The valence and conduction bands of Cu3NaSn2O6 are separated by about 2.2 eV. ScCuCa0.03O2 is a wide-gap material. Its band gap is approximately 3.9 eV. Li2MgGeO4 (E_g = 5.47 eV) is an insulator. The accepted value for the band gap of AgNb0.35Ta0.65O3 is 3.0 eV.